Eg(SnS0.83Se1.17) = 1.53 eV.

Another example is BaPd(SeO₃)₂, with a band gap of 2.15 eV.